With a bandgap of about 2.15 eV, LiVCuO₄ is a semiconductor.

The valence and conduction bands of Dy₂Mo₂O₇ are separated by approximately 0.17 eV.

The accepted value for the bandgap of CsTe₂O₆ is around 1.36 eV.

LiBi₄Nb₃O₁₄ is a semiconductor with a bandgap of 3.0 eV.

For V₂O₅, the bandgap is 2.24 eV.

The conduction band of CsTaWO₆ lies about 3.5 eV above its valence band.

The bandgap in SiH0.8O0.1Cl0.1 amounts to around 2.53 eV.

NdNiO₃ has a 0.2 eV bandgap.

Lu0.5Nd0.5VO4 possesses a bandgap of 3.65 eV.

Pb₂BO₃Br is a wide-gap material with a bandgap of 3.33 eV.